For vanadium sesquioxide, E_g = 0.6 eV.

Going from Sr₂GaO₃CuS to BiPO₄ (P21/c), the forbidden gap rises from 2.43 eV to 3.85 eV.

SRO (SrRuO₃) has a forbidden gap of 0 eV. It is a metal.

Eu₂ZnGe₂S₆O is known to have a forbidden gap of around 2.35 eV.

Lanthanum stannate is a wide-gap material whose forbidden gap is 4.5 eV.